Lu0.5Sc0.5FeO3 (E_g = 1.75 eV) is a semiconductor. The bandgap of PdSc is 0 eV, as it is metallic.